Another example is Li3TaO4, with a band gap of 4.65 eV.

The valence and conduction bands of Bi2O2NCN are separated by 1.8 eV.

PbHfO3 has a wider band gap (3.4 eV) than V2PO5 (0.48 eV).